Measured properties

## GaAs (F-43m): Initial rise of the direct gap of GaAs1-xPx per unit fraction x of As replaced by P: the linear coefficient of the empirical relation Eg = 1.424 + 1.172x + 0.186x^2 eV, which describes gaps measured at x = 0, 0.33, 0.398 and 0.483; positive means the gap widens
Measured results
value: 1.172 eV per unit x

## AlN (P63mc, film): Slope dEg/dx of the band gap of wurtzite Al(1-x)Sc(x)N per unit Sc fraction x on the Al site, from the linear fit Eg = 6.1 - 3.39x eV for films with x up to 0.34; negative means Sc narrows the gap
Measured results
value: -3.39 eV per unit x

## WS2 (R3m, film, 1 layer): Slope of the photoluminescence (exciton) energy of monolayer WS2(1-x)Se2x against Se fraction x, with Se replacing S in the top sulfur plane only; linear fit over x = 0 to 0.5, negative meaning that Se lowers the optical gap
Measured results
value: -0.37 eV per unit x

## HgTe (F-43m): Initial rise of the Γ6–Γ8 gap of Hg1-xCdxTe with Cd fraction x (positive = gap increases): linear coefficient at T = 0 of an empirical fit to absorption data, Eg = -0.295 + 1.87x - 0.28x^2 + 0.35x^4 eV, valid for x = 0 to 0.37 and x = 1; negative Eg means inverted bands
Measured results
value: 1.87 eV per unit x

## ScN (Fm-3m, film): Slope dE/dx of the direct zone-centre (Gamma) transition of rock-salt Sc1-xAlxN, which is not the smallest direct gap, with Al fraction x, for x = 0 to 0.2; positive means it rises with Al, from 3.80 eV at x = 0
Measured results
value: 1.45 eV per unit x